Potassium trifluoronickelate (KNiF3) (E_g = 6.2 eV) is an insulator. For Hg4K, the band gap is zero. Consider KYbSiS4, which has a band gap of around 2.34 eV. With a band gap of 1.8 eV, KCuCe2S6 is a semiconductor. KB3P2S10 is a wide-gap material with a band gap of 3.49 eV. K0.3MoO3 is a narrow-gap material with a band gap of 0.15 eV. E_g(K2Sn2S8) = 2.16 eV. K2Sn2S5 is a semiconductor. Its band gap is 2.36 eV. How wide is the band gap in KSc(SeO3)2? It's about 5.4 eV. Potassium bismuthate has a 2.04 eV band gap.